- H8C4Cl2O (C2/c, 200 K): unit cell (experimental) 12.37 Å³ per atom
- RbO3 (P21/c, 248 K): unit cell (experimental) a = 6.441 Å
- Zn2P3H17C4N2O12 (Pc, 295 K): unit cell (experimental) 9.29 Å³ per atom
- FeNiN (P4/mmm, powder): unit cell (experimental) c = 3.71 Å
- C3H5O6N5 (P-1, 173 K): unit cell (experimental) 9.84 Å³ per atom
- Y0.98Eu0.02V0.25As0.75O4 (I41/amd, 298 K): unit cell (experimental) a = 7.063 Å, c = 6.29 Å
- ThSiO4 (I41/amd): unit cell (experimental) a = 7.133 Å, c = 6.319 Å, 13.39 Å³ per atom
- Al2CoNi (Pm-3m): unit cell (experimental) a = 2.871 Å
- Ba2Mn3P2O2 (I4/mmm): unit cell (experimental) c = 19.406 Å
- C7H11ClN2O2S (P-1, 100 K): unit cell (experimental) 10.19 Å³ per atom
- YBa2Cu3.92Li0.08O8 (Cmmm): unit cell (experimental) a = 3.868 Å
- Tm4.83Ni2In1.17 (I4/mcm): unit cell (experimental) a = 7.51 Å, c = 13.171 Å
- CH7N7O4 (Pc, 293 K): unit cell (experimental) b = 7.279 Å
- Cu2(OH)3Cl (Pnma, powder, atacamite, orthorhombic, Pnma setting): unit cell (experimental) a = 6.03 Å
- LiAsH2O4 (Pna21): unit cell (experimental) a = 6.416 Å, b = 7.727 Å, c = 7.298 Å, 11.31 Å³ per atom
- Fe3C (Pnma, 220 K): unit cell (experimental) a = 5.084 Å, b = 6.75 Å, c = 4.515 Å, 9.68 Å³ per atom